CaO (Fm-3m, powder, 295 K): Cd-O nearest-neighbour bond length in rock-salt CaO with 70% of the Ca replaced by Cd, at room temperature | experimental | value 2.357 A
CaO (Fm-3m, powder, 295 K): Cd-O nearest-neighbour bond length in rock-salt CaO with 30% of the Ca replaced by Cd, at room temperature | experimental | value 2.374 A
K2SnCl6 (Fm-3m, powder, P21/n setting, 40 K): Lattice constant a of monoclinic K2SnCl6 at 40 K in the P21/n setting of P21/c (corresponds to cubic a divided by sqrt 2) | experimental | value 6.9831 A
Bi2TeSe2 (R-3m, powder): lattice constant c (hexagonal axes) of the R-3m phase compressed to 9.1 GPa (29.1356 A at 0.4 GPa) | experimental | value 27.548 A
MnTe (P63/mmc, powder, 250 K): Lattice constant c of antiferromagnetic MnTe at 250 K under 1 GPa hydrostatic pressure: 6.640 A, down from 6.685 A at ambient pressure and 250 K | experimental | value 6.64 A
GaSb (F-43m, film): Ga-As bond length with half of the Sb in GaSb replaced by As (single-phase GaAs0.5Sb0.5), stretched from 2.447 Å in pure GaAs | experimental | value 2.469 A
GaN (P63mc, nanostructure): Mean spacing of the {10-10} planes in a wurtzite GaN nanowire with 4.1% of the N (not Ga) replaced by Sb, against 2.76 A in pure GaN; the three readings were 2.69, 2.83 and 2.69 A, so no change is resolved | experimental | value 2.74 A
MgCl2 (R-3m): Lattice constant c (the repeat of one Cl-Mg-Cl layer, to be compared with c/3 of the R-3m phase) of MgCl2 when it takes the 1T (CdI2-type, P-3m1) structure in place of R-3m, at ambient pressure | experimental | value 5.927 A
BaCoSO (Cmcm, powder, 3.5 K): Lattice constant c of the Cmcm cell at 3.5 K in the antiferromagnetic state with propagation vector (1/2,0,0) | experimental | value 6.0789 A
LaB6 (Pm-3m, 300 K): Cubic lattice constant under 22.3 GPa of pressure, down from 4.1581 A at ambient pressure | experimental | value 4.0176 A
Pt (Fm-3m): Cubic lattice constant of fcc Pt at ambient pressure and room temperature (the uncompressed reference of a hydrostatic compression series to 21.4 GPa) | experimental | value 3.9227 A
YTaO4 (P2/c, powder, I2 setting): Room-temperature lattice constant a of the fergusonite M phase of YTaO4 (C2/c type) in the body-centred I2 setting, not the standard C setting; up from a = 5.2952 A in the M' phase (P2/c, in its P2/a setting) | experimental | value 5.3256 A
La (Im-3m, 300 K): Lattice constant a of La at 300 K in the P63/mmc double hexagonal close-packed form (ABAC stacking, 4 atoms per cell), which replaces the high-temperature bcc form on cooling by way of fcc. It is the hexagonal phase's own value, not a difference | experimental | value 3.774 A
SiO2 (P42/mnm): Length of the two longer, axial Si-O bonds of stishovite at 15.0 GPa, shortened from 1.8130 A at ambient pressure in the same study | experimental | value 1.7721 A
CaF2 (Fm-3m, powder, 300 K): Ba-Ca second-shell distance around Ba substituting for Ca in CaF2 with 1 mol% Ba, at 300 K (uncertainty 0.031 A); longer than the host's Ca-Ca distance, given as 3.869 A | experimental | value 3.946 A
K2SnCl6 (P4/mnc, powder, P21/n setting, 40 K): Lattice constant a of the low-temperature monoclinic phase (No. 14) at 40 K, in the P21/n setting, whose axes correspond to those of the P4/mnc cell | experimental | value 6.9831 A
Bi2Se3 (C2/m, powder): Lattice constant b (unique axis) of monoclinic C2/m beta-Bi2Se3 under a pressure of 13.5 GPa at room temperature | experimental | value 3.829 A
NiO (Fm-3m, nanostructure): Distance from Fe to its nearest cation neighbours (second shell) in NiO with 10% of the Ni replaced by Fe (absolute length, +/- 0.011 A; longer than the 2.954 A Ni-Ni distance of rock-salt NiO) | experimental | value 3.015 A
Ba(AsPd)2 (P4/mmm, 295 K): Lattice constant c at room temperature of the I4/mmm (ThCr2Si2-type, two formula units per cell) polymorph of BaPd2As2, the alternative to the P4/mmm form; the value itself, not a difference | experimental | value 10.322 A
CaMoO4 (I41/a): Lattice constant a of scheelite CaMoO4 under a hydrostatic pressure of 3.65 GPa, down from 5.222 A at ambient pressure | experimental | value 5.1605 A
FeCo2Si (Fm-3m, powder): Distance from a Cr atom on the Fe site to its 8 nearest Co neighbours in Co2Fe0.9Cr0.1Si (10% of the Fe replaced by Cr); the Fe-Co distance in the same sample is 2.42 A | experimental | value 2.45 A
InCuSe2 (I-42d): Measured (400) plane spacing (a/4) of chalcopyrite Cu0.8In0.8Mn0.4Se2, in which Mn replaces 20% of both Cu and In; up from 1.4445 Å in undoped CuInSe2 | experimental | value 1.4491 A
AlPO4 (P3121): Lattice constant a of low-cristobalite AlPO4 (C2221, 4 formula units per cell), the value itself and not a difference; berlinite (3 formula units per cell) has a = 4.944 A and c = 10.950 A | experimental | value 7.084 A
Pd (Fm-3m, 300 K): Cubic lattice constant a of fcc Pd compressed to 89.1 GPa at 300 K (quasi-hydrostatic, KCl medium) | experimental | value 3.583 A